What is the gap of URu₂Si₂? It has none, as it is a metal.

Sr(RuO₃)₂ possesses a gap of around 0.4 eV.